Measured properties

formula & method & electrode voltage [V] \\
\hline
NaFeO2 (R-3m, over 80 mAh/g, or about a third of the sodium, for Na) & experiment & 3.3 \\
LiC6 (P6/mmm, roughly, between stage 1 and ordered stage 2, at 23 °C, by galvanostatic cycling, on a composite graphite electrode, for Li) & experiment & 0.08 \\
LiPb (Pm-3m, from LiPb to Pb, at room temperature, by galvanostatic intermittent titration, on a film, for Li) & experiment & 0.6 \\
Li6CoO4 (P42/nmc, roughly, on the first plateau, where cobalt is oxidised, by galvanostatic charging at 40 mA/g, on a powder, for Li) & experiment & 3.3 \\